Laboratory data

## Pb3F8 (C2/c, powder, monoclinic I2/a)
Measured results
highest zone-centre phonon: 531 cm⁻¹

## URu2Si2 (I4/mmm, body-centred tetragonal)
Measured results
highest zone-centre phonon: 429.1 cm⁻¹